Band gap
- Nb3Se12I: 0.2 eV
- Li6PS5I: 3.91 eV
- AgI (wurtzite): 3.0 eV
- bismuth thioiodide: 1.63 eV